NiSbS is a metal, with no band gap.

Yb2Ni12P7 is a metal, with no band gap.

Consider HoNiSb, which has a band gap of around 0.15 eV.

Sc6NiTe2 has no band gap: it is a metal.